YRh4B4
Band gap: 0 eV

Cr3Rh
Band gap: 0 eV

PrRh2Si2
Band gap: 0 eV

CeRhSi2
Band gap: 0 eV